Values from experiment

CdH2C4N2O2 (C2/c, 100 K) by measurement -> unit cell 10.46 Å³ per atom
Al0.411Ga0.589As (F-43m, film, 293 K) by measurement -> unit cell a = 5.656 Å